YTaN2O (E_g = 2.1 eV) is a semiconductor.

How wide is the bandgap in Zr3N4 (I-43d)? It's about 1.6 eV.

BaSi2O2N2 is an insulator. Its bandgap is 6.6 eV.

E_g(SmHfO2N) = 2.85 eV.

For Zn0.07Ga0.93N0.93O0.07, E_g = 2.89 eV.

Lutetium mononitride (LuN) has a 1.6 eV bandgap.